Band gap
- Sr₃Sc₂Ag₂Se₂O₅: 2.4 eV
- SrMnGe₂O₆: 3.39 eV
- Ag₂SeO₃: 3.72 eV
- CdLa₂O₂Se₂: 3.3 eV